The gap of RbEr2AsS7 (2.42 eV) is narrower than that of RbCdCO3F (5.35 eV).

RbZnAgS2 is a semiconductor whose gap is 2.05 eV.

The gap in Rb2AgPS4 amounts to about 2.6 eV.

The accepted value for the gap of RbTaN2 is about 2.5 eV.

The conduction band of RbHfCuS3 lies approximately 1.7 eV above its valence band.